Values from experiment

Bi (R-3m, 295 K) | measured | elastic constant C14 7.2 GPa